Bandgap
- Cu2CdSiS4: 2.45 eV
- La3Pd4Si4: 0 eV
- RuSi: 0.26 eV
- CdSiAs2: 1.55 eV
- Si4P4Ru: 1.9 eV
- Ca2Si: 0.9 eV
- Ca6SiGeO2: 0.84 eV
- SiH0.8O0.1Cl0.1: 2.53 eV
- CaAlSiN3: 4.91 eV
- HfSi2: 0 eV